| Material | E_g (eV) |
|---|---|
| Cu₃AsSe₄ (I-42m) | 0.88 |
| Cu1.95Zn1.00Ge0.37Si0.64Se4 | 1.78 |
| copper pyrovanadate | 2.2 |
| K₂TiCu₂S₄ | 2.04 |
| ScCu | 0 |
| CuNb₃O₈ | 1.3 |
| cuprous selenide | 1.2 |
| Cu0.55Ag0.4InTe2 | 0.89 |
| CeCu₂Si₂ | 0 |
| LaCu₅ | 0 |